The gap is 1.55 eV for CsCe2CuSe4, 2.15 eV for CaCe2S4, 2.3 eV for K4Ce2Ta10O30 and 10.5 eV for CaCl2.